Another example is TaIrSn, with a band gap of around 2.4 eV.

How wide is the band gap in Cu2ZnSn0.5Si0.5S4? It's 1.7 eV.

For AuSn2, the band gap is zero.

Ce3Sn7 is a metal, with no band gap.

The band gap is 2.11 eV in KSnAsS5, against 1.59 eV in Cu2MnSnS4.

Another example is SnS1.2Se0.8, with a band gap of approximately 1.71 eV.

SnS1.74Se0.26 is a semiconductor. Its band gap is about 1.92 eV.

The valence and conduction bands of Sn(IO3)4 are separated by about 3.96 eV.

Ca2SnS4 possesses a band gap of 2.32 eV.